GeHfIr has a band gap of 0 eV. It is a metal. The band gap in iridium disulphide (IrS2) amounts to 0.9 eV. For B2Ir3La, the band gap is zero. MoIr has a band gap of 0 eV. It is a metal. How wide is the band gap in Ir6In32S21? It's about 1.48 eV. HfIrSi has a band gap of 0 eV. It is a metal. Ir3Si5Y2 is metallic, so its band gap is 0 eV. CeIr2Si2 is a metallic conductor, and has no band gap. Ir4Si10Y5 has no band gap: it is a metal. It takes around 1.64 eV to lift an electron across the band gap of TaIrGe.